Au5Sn is metallic, so its forbidden gap is 0 eV.

Take the forbidden gap of BaAu2S2 to be 2.49 eV.

U3Au3Sn4 is metallic, so its forbidden gap is 0 eV.

With a forbidden gap of about 0.6 eV, AuSe is a semiconductor.

CaAuIn2 is a metallic conductor, and has no forbidden gap.

Cu3Au is a metallic conductor, and has no forbidden gap.